For CaAl2S4, $E_g$ = 4.63 eV.

With a band gap of around 1.0 eV, La4FeSb2S10 is a semiconductor.